The accepted value for the energy gap of barium bismuth niobate is 3.3 eV. BaGa2SiSe6 ($E_g$ = 2.88 eV) is a semiconductor. $E_g$(BaHgSnSe4) = 1.98 eV. BaScCuS3 is characterized by an energy gap of 2.06 eV. Cu2BaSnSe2S2 is a semiconductor whose energy gap is 1.63 eV. Ba2GdSbO6's energy gap is around 4.46 eV. It takes 1.97 eV to lift an electron across the energy gap of BaZrN2. What is the energy gap of Ba2CoO2Ag2Se2? It is 1.49 eV. Cu2BaSiSe4 possesses an energy gap of around 2.62 eV. Ba2ThCu2S5 is a semiconductor whose energy gap is 1.86 eV.